Consider ZnBi2O6, which has a bandgap of about 1.8 eV.

It takes around 2.83 eV to lift an electron across the bandgap of SrZnSnS4.

The bandgap in ZnSnAs2 amounts to about 0.7 eV.

Zn2BHO4's bandgap is 5.33 eV.